The bandgap of Mg2Cu is 0 eV, as it is metallic.

What is the bandgap of Sr3MgSi2O8? It is approximately 5.96 eV.

Another example is MgYb2S4, with a bandgap of around 2.5 eV.

For Zn0.5Mg0.5Ga2O4, the bandgap is 4.75 eV.

Ca5Mg4(VO4)6 is a semiconductor whose bandgap is around 2.59 eV.

MgB7's bandgap is 1.9 eV.

HgMg has no bandgap: it is a metal.

Take the bandgap of Cu2MgSn3S8 to be 1.65 eV.

The bandgap of MgAl is 0 eV, as it is metallic.

The conduction band of Eu(MgBi)2 lies 0.3 eV above its valence band.